Laboratory data

C18H10F6NiS4 (P21/c, 293 K) by measurement -> unit cell 12.52 Å³ per atom
CdTe0.9S0.1 (F-43m) by measurement -> unit cell a = 6.417 Å
MgSiO3 (Pbca, powder, 299 K) by measurement -> unit cell a = 18.225 Å, b = 8.815 Å, c = 5.175 Å
CsSbClF3 (I-42m) by measurement -> unit cell a = 9.92 Å, c = 11.606 Å, 23.79 Å³ per atom
ZrSiTe (P4/nmm, 295 K) by measurement -> unit cell a = 3.697 Å, c = 9.508 Å, 21.66 Å³ per atom
Tm3Cu4Sn4 (C2/m) by measurement -> unit cell 19.97 Å³ per atom
BaLiB9O15 (R-3c, 293 K) by measurement -> unit cell a = 10.964 Å, c = 17.033 Å, 11.37 Å³ per atom
K3Cu11Te16 (Imma) by measurement -> unit cell a = 19.577 Å, b = 23.642 Å, c = 6.958 Å, 26.84 Å³ per atom
(CH3CH2NH3)2CuCl4 (Pbca, orthorhombic layered perovskite, Pbca setting, 300 K) by measurement -> unit cell a = 7.48 Å, b = 7.375 Å, c = 21.254 Å
PrAgAs2 (Pnma, powder) by measurement -> unit cell a = 21.073 Å
SbSeI (Pnma, nanostructure) by measurement -> unit cell a = 8.686 Å
Ba2La2Ni(WO6)2 (R-3, powder, 295 K) by measurement -> unit cell a = 5.66 Å